| Compound | Band gap (eV) |
|---|---|
| EuCo₂P₂ | 0 |
| EuZrS₃ | 1.09 |
| EuCdGeS₄ | 2.5 |
| EuTe | 2.0 |
| Be₁₃Eu | 0 |
| EuGa₂Te₄ | 1.1 |
| Ga0.999Eu0.001N | 3.39 |
| EuC₄O₄ | 2.64 |
| EuRu₄Sb₁₂ | 0 |
| EuFe₂As₂ | 0 |